Consider Li2TeS3, which has a band gap of 1.95 eV.

Consider NaZrCuS3, which has a band gap of around 1.4 eV.

PtS is known to have a band gap of 0.64 eV.

Cu1.85Zn0.66Cd0.44SnS4.1 exhibits a band gap of approximately 1.41 eV.

With a band gap of 2.1 eV, ZrS3 is a semiconductor.

It takes approximately 1.8 eV to lift an electron across the band gap of Ag3SbS3.

What is the band gap of K2Hg6S7? It is 1.51 eV.

For Ce2SiS5, the band gap is 2.34 eV.

The band gap of CuIn5S8 (1.3 eV) is narrower than that of Cu3GdS3 (1.62 eV).